Ta7Fe3B8
Forbidden gap: 0 eV

CsFe2As2
Forbidden gap: 0 eV